Some typical values of the band gap are 2.6 eV for MnZn(GeN₂)₂, 2.7 eV for ZnS₂, 2.32 eV for Zn0.88Mn0.12Te and 2.14 eV for SrZnSnSe₄.